LaCrGe3 is a metal (Eg = 0 eV).

With a forbidden gap of 2.29 eV, Pb2GeS4 is a semiconductor.